For CsSc(SeO₃)₂, Eg = 5.2 eV.

The conduction band of ScPdSb lies 0.23 eV above its valence band.

EuScCuS₃ is a semiconductor with a band gap of 1.63 eV.

With a band gap of around 4.74 eV, PrScO₃ is a wide-gap material.